{"formula": "HfC (Fm-3m)", "source": "measured", "shear modulus [GPa]": 195}
{"formula": "Zr0.942Y0.058O1.971 (P42/nmc, 99.7% dense)", "source": "measured", "shear modulus [GPa]": 81}
{"formula": "KNaNb2O6 (Amm2, 98% dense)", "source": "measured", "shear modulus [GPa]": 45}
{"formula": "CoF2 (P42/mnm)", "source": "measured", "shear modulus [GPa]": 39}
{"formula": "MgAl2O4 (Fd-3m, 293 K)", "source": "measured", "shear modulus [GPa]": 108}
{"formula": "InP (F-43m)", "source": "measured", "shear modulus [GPa]": 34}
{"formula": "Ti3SiC2 (P63/mmc)", "source": "measured", "shear modulus [GPa]": 138}
{"formula": "YbAl3 (Pm-3m, polycrystal, 295 K)", "source": "measured", "shear modulus [GPa]": 74}
{"formula": "BeO (P63mc)", "source": "measured", "shear modulus [GPa]": 168}
{"formula": "CeO2 (Fm-3m, ceramic, cubic fluorite)", "source": "measured", "shear modulus [GPa]": 83}
{"formula": "CaCO3 (R-3c)", "source": "measured", "shear modulus [GPa]": 33}
{"formula": "CuO (C2/c, polycrystal)", "source": "measured", "shear modulus [GPa]": 47}
{"formula": "ZnTe (F-43m)", "source": "measured", "shear modulus [GPa]": 23}
{"formula": "Cu2Ga0.05Ge0.95Se3 (Imm2, 295 K)", "source": "measured", "shear modulus [GPa]": 23}
{"formula": "Cu (Fm-3m, 0 K)", "source": "measured", "shear modulus [GPa]": 51}
{"formula": "B6P (R-3m, polycrystal)", "source": "measured", "shear modulus [GPa]": 205}
{"formula": "Ho2O3 (Ia-3, polycrystal)", "source": "measured", "shear modulus [GPa]": 66}
{"formula": "BaSnO3 (Pm-3m, polycrystal, 95% dense)", "source": "measured", "shear modulus [GPa]": 100}
{"formula": "V0.9375Co0.0625 (Im-3m)", "source": "measured", "shear modulus [GPa]": 52}
{"formula": "Al2O3 (R-3c, 295 K)", "source": "measured", "shear modulus [GPa]": 163}
{"formula": "Mg(HO)2 (P-3m1)", "source": "measured", "shear modulus [GPa]": 36}
{"formula": "Au (Fm-3m)", "source": "measured", "shear modulus [GPa]": 28}
{"formula": "Zn0.74Fe0.18Mg0.08Al2O4 (Fd-3m, doped, normal spinel)", "source": "measured", "shear modulus [GPa]": 104}
{"formula": "V (Im-3m)", "source": "measured", "shear modulus [GPa]": 48}